| composition | ordered moment [μB], experimental |
|---|---|
| In2NiMnO6 (P21/c, powder, for Ni, 1.5 K) | 2.17 |
| MnTe (P63/mmc, for Mn, 90 K) | 4.35 |
| PrAlCo4 (P6/mmm, for Co, 2 K) | 1 |
| MnCo2Ge (Fm-3m, for Co) | 0.93 |
| YbRu2Ge2 (I4/mmm, powder, for Yb, 1.9 K) | 2.9 |
| NaFeAs (P4/nmm, powder, for Fe) | 0.28 |
| FeNi3 (Pm-3m, for Ni) | 0.65 |
| CoTeMoO6 (P21212, powder, for Co, 2 K) | 3.59 |
| USO (P4/nmm, give or take 0.1, at liquid-helium temperature, by neutron diffraction, for U) | 1.9 |
| Co0.5Pd0.5 (Fm-3m, for Co) | 1.97 |
| Pr2NiO4 (P42/ncm, roughly, at a low temperature, by neutron diffraction, on a powder, for Pr) | 1.28 |
| EuFe2As2 (Fmmm, ThCr2Si2-type, orthorhombic, for Eu, 2 K) | 6.92 |
| RbVI3 (P63cm, for V) | 1.44 |
| UPtGa5 (P4/mmm, for U) | 0.25 |
| RbFeCl3 (P63/mmc, powder, for Fe, 1.6 K) | 2 |
| TbNi4Si (Cmmm, at 1.5 K, by neutron diffraction, on a powder, for Tb) | 8.66 |